| formula | unit cell, experimental |
|---|---|
| TaCo2B3 (Pnma) | a = 5.363 Å, b = 3.241 Å, c = 12.412 Å |
| C4H9O2NS (P-1, 120 K) | 8.77 Å³ per atom |
| K2H2C3O5 (P21/c, 295 K) | 13.12 Å³ per atom |
| NaP2H8C2NO6 (P-1, 298 K) | 9.62 Å³ per atom |
| VRe (Im-3m) | a = 3.041 Å |
| BaGdMn2O5 (P4/nmm, powder) | a = 5.581 Å, c = 7.688 Å |
| Au (P63/mmc) | a = 2.9 Å, c = 4.88 Å, 17.77 Å³ per atom |
| RuCl2O (Immm) | a = 3.52 Å |
| La3GaFeS7 (P63, 173 K) | a = 10.18 Å, c = 6.022 Å, 22.52 Å³ per atom |
| BaSi2Ni2 (Cmcm) | a = 6.5 Å, b = 5.35 Å, c = 11.33 Å, 19.70 Å³ per atom |
| Eu2TeMo6H36O42 (P-1) | 10.12 Å³ per atom |
| LaOs2 (Fd-3m) | a = 7.736 Å, 19.29 Å³ per atom |
| MgCuP (Pnma) | a = 6.532 Å, b = 3.835 Å, c = 7.17 Å |
| In2Te5 (C2/c) | a = 16.66 Å, b = 4.36 Å, c = 41.34 Å |
| C7H10NO5P (P-1, 100 K) | 9.23 Å³ per atom |
| MnBiSbTe4 (R-3m) | a = 4.289 Å, c = 40.926 Å |